Bandgap
- Ir2Th: 0 eV
- Os3Th7: 0 eV
- ThNi2B2C: 0 eV
- Gd2TiZnO6: 3.8 eV
- Ti0.77Ge0.23O2: 3.03 eV
- Sm2Ti2S2O5: 2.0 eV
- lanthanum dititanate (La2Ti2O7): 3.8 eV
- CeTi2O6: 2.7 eV
- barium bismuth titanate: 3.3 eV
- potassium hexatitanate: 3.5 eV